composition, source, unit cell
CuS (P63/mmc), experimental, "a = 3.8 Å, c = 16.4 Å, 17.09 Å³ per atom"
"Sc6FeTe2 (P-62m, polycrystal, 295 K)", experimental, c = 3.838 Å
K3InP2 (Ibam), experimental, c = 6.816 Å
"NdB3H12 (Fm-3c, 298 K)", experimental, "a = 11.39 Å, 11.54 Å³ per atom"
"C10H7F2N2O (P-1, 291 K)", experimental, 9.51 Å³ per atom
SrFePO4F2 (P21/c), experimental, 12.12 Å³ per atom
"FePt (P4/mmm, polycrystal)", experimental, c = 3.71 Å
"TlMnF3 (Pm-3m, 140 K)", experimental, a = 4.237 Å
HoIn3 (Pm-3m), experimental, "a = 4.573 Å, 23.91 Å³ per atom"
"LaGdO3 (C2/m, ceramic, B-type monoclinic, 300 K)", experimental, "a = 14.433 Å, b = 3.689 Å, c = 8.997 Å"
"C3H6N8O (P21/c, 115.75 K)", experimental, a = 8.538 Å
NiCo2O4 (Fd-3m), experimental, a = 8.114 Å